Reported measurements

According to lab measurements, ZrSe2 (P-3m1, monolayer, 1T, 4.5 K) has a unit cell of a = 3.79 Å.

According to lab measurements, SrVO3 (Pm-3m, polycrystal, 80% dense, 295 K) has a unit cell of a = 3.85 Å.

In the laboratory, NiH16C6S2N6 (P-1, 180 K) shows a unit cell of 9.62 Å³ per atom.

In the laboratory, Co1.7MnGa1.3 (Fm-3m) shows a unit cell of a = 5.799 Å.

In the laboratory, UGe2 (Cmmm) shows a unit cell of a = 3.997 Å, b = 15.039 Å, c = 4.087 Å.

In the laboratory, Na2HfSi2O7 (P-1, 293 K) shows a unit cell of 12.39 Å³ per atom.

In the laboratory, PrCrO3 (Pm-3m) shows a unit cell of a = 3.89 Å, 11.77 Å³ per atom.

According to lab measurements, Zr0.9231Sc0.0769O1.9615 (P42/nmc, nanostructure) has a unit cell of c = 5.151 Å.